[experimental] Gd2SeO2 (P-3m1): unit cell = a = 3.873 Å, c = 6.854 Å, 17.81 Å³ per atom
[experimental] Nd2CuO4 (I4/mmm, 20 K): unit cell = a = 3.938 Å, c = 12.14 Å, 13.45 Å³ per atom
[experimental] CeAuAl4Ge2 (R-3m, rhombohedral layered, hexagonal setting, 300 K): unit cell = a = 4.233 Å, c = 31.568 Å
[experimental] CaMgSi2O6 (C2/c): unit cell = 10.88 Å³ per atom
[experimental] Zr2CS (P63/mmc): unit cell = a = 3.396 Å, c = 12.11 Å, 15.12 Å³ per atom
[experimental] Zn4B6O13 (I-43m, 240 K): unit cell = a = 7.474 Å, 9.08 Å³ per atom
[experimental] VP2Pb2O9 (P21/c, 293 K): unit cell = 13.64 Å³ per atom
[experimental] MnPt5As (P4/mmm, anti-CeCoIn5-type tetragonal): unit cell = a = 3.903 Å, c = 7.091 Å